- BaO2 (I4/mmm, powder, 300 K): Volume per formula unit of the Cmmm phase of BaO2 at 33.6 GPa, the onset of its formation from I4/mmm, from a Vinet fit to measured room-temperature volumes: value (measured) 36 A^3 per formula unit
- LiGaO2 (Pna21): Measured volume per formula unit of LiGaO2 after the change from Pna21 to the R-3m (alpha) phase, down from a measured 43.471 A^3 in the Pna21 phase: value (measured) 35.394 A^3 per formula unit
- Te2Ir (Pa-3, powder): Volume per IrTe2 formula unit in the layered octahedral 1T (CdI2-type, P-3m1) polymorph at ambient conditions. It is larger than the 66.52 A^3 of pyrite-type IrTe2, so the change from pyrite to 1T expands the crystal: value (measured) 72.22 A^3 per formula unit
- ZnO (P63mc, polycrystal, 300 K): Volume per ZnO formula unit after the change from wurtzite to rocksalt: the rocksalt phase's own value at 300 K, extrapolated to zero pressure by an equation-of-state fit: value (measured) 19.66 A^3 per formula unit
- YVO4 (I41/amd, powder): Volume per formula unit with Sc on 30% of the Y sites, in YVO4 that also has 2% Bi (down from 79.9 A^3 without Sc): value (measured) 77.3 A^3 per formula unit
- YVO4 (I41/amd, powder): Volume per formula unit with Sc on 60% of the Y sites, in YVO4 that also has 2% Bi (down from 79.9 A^3 without Sc): value (measured) 74.7 A^3 per formula unit
- FePd3 (Pm-3m): Zero-pressure cubic cell volume (one FePd3) from a single equation of state that fits both the ferromagnetic state (below about 8 GPa) and the paramagnetic state (up to 15 GPa) near room temperature: no volume collapse was seen on the loss of ferromagnetic order: value (measured) 57.251 A^3 per formula unit
- YVO4 (I41/amd, powder): Volume per formula unit with Sc on 70% of the Y sites, in YVO4 that also has 2% Bi (down from 79.9 A^3 without Sc): value (measured) 73.5 A^3 per formula unit